Bandgap
- PbBi4Te7: 0.2 eV
- Cs4PbCl6: 4.37 eV
- Pb0.6Ge0.4Se: 0.4 eV
- CsPbBr0.6Cl2.4: 2.79 eV
- Ca2PbO4: 2.94 eV
- PbO (tetragonal): 1.9 eV
- Sr0.25Pb1.75GeSe4: 1.45 eV
- Ga4Pb4GeS12: 2.35 eV
- Pb4SeBr6: 1.6 eV
- Pb3Nb4O13: 2.95 eV